| Crystal | Eg (eV) |
|---|---|
| Mo2N | 0 |
| Mo7Ir3 | 0 |
| La2MoO6 | 3.65 |
| SnMo6Se8 | 0 |